EuV2BiO8's band gap is around 2.64 eV. CoBi is a metal, with no band gap. The accepted value for the band gap of BiB2O4F is about 4.43 eV. BiBr is known to have a band gap of 0.22 eV.